The band gap is 0 eV for CaKFe4As4, 0.58 eV for RbZn4As3, 1.65 eV for GaP0.2As0.8, 1.06 eV for LiAsSe2, 1.2 eV for RuAsS, 1.64 eV for Pb2As2S5, 1.59 eV for Pb19As26S58, 0 eV for As3Pd5, 0 eV for Rb2Cr3As3 and 1.8 eV for K7TaAs4.